Table 8. Gap of some solids
Material	Eg (eV)
Li0.2Na0.8AsSe2	1.57
LiLuF4	11.0
LiGaGe2Se6	2.64
LiIO3	4.37
LiLaSiS4	3.71
Li2CO3	7.5